BaZrO3 possesses a forbidden gap of approximately 5.3 eV.

ZrGeTe4 is a semiconductor with a forbidden gap of 0.5 eV.

Zr3Au has a forbidden gap of 0 eV. It is a metal.

ZnMn2O4 has a forbidden gap of approximately 1.7 eV.